When Mo3Re2Si3 (I4/mcm, tetragonal D8m (W5Si3 type), calorimetric) is measured, the Debye temperature is 386 K.

Researchers measured NbTa (Im-3m, calorimetric) and found that its Debye temperature is 239 K.

When Fe0.568Ni0.432 (Fm-3m, elastic) is measured, the Debye temperature is 410 K.

When UPS (P4/nmm, calorimetric) is measured, the Debye temperature is 267 K.

Researchers measured RbBr (Fm-3m, from elastic constants at 4.2 K) and found that its Debye temperature is 136 K.

Researchers measured ThRh0.5Ir0.5Ge (Pnma, TiNiSi-type orthorhombic, calorimetric) and found that its Debye temperature is 185 K.

When Zr5Al4 (P63/mcm, ceramic, hexagonal Ti5Ga4-type, calorimetric) is measured, the Debye temperature is 347 K.

When In (I4/mmm) is measured, the Debye temperature is 112 K.

When Sn(BiTe2)2 (R-3m, calorimetric) is measured, the Debye temperature is 184 K.

When MoP (P-6m2, hexagonal WC-type, calorimetric) is measured, the Debye temperature is 573 K.

When Al2SiO5 (Pnma, calorimetric) is measured, the Debye temperature is 900 K.

Researchers measured ReB2 (P63/mmc, hexagonal ReB2 type, elastic, 295 K) and found that its Debye temperature is 731 K.